Experimental results

| compound | highest zone-centre phonon [cm⁻¹], experimental |
|---|---|
| Ca0.9Eu0.1B6 (Pm-3m, cubic hexaboride, 300 K) | 1264 |
| Sr2IrO4 (I41/acd, layered perovskite (Ruddlesden-Popper n=1), 50 K) | 693 |